Measured properties

C8H8Br4 (P21/c, 173 K) was studied experimentally, and its unit cell equals b = 12.396 Å.